Table 4. Energy gap of some solids
Material	Eg (eV)
ZnGaTe2	1.2
LaCuGa3	0